Measurements on TlFe3Te3 (P63/m, by magnetometry and resistivity, on a single crystal) yield a Curie temperature of 220 K.